| Crystal | E_g (eV) |
|---|---|
| FeGe2 | 0 |
| Sc6FeTe2 | 0 |
| Fe3Al | 0 |
| TaFe2 | 0 |
| FeCo | 0 |
| YFe4P12 | 0 |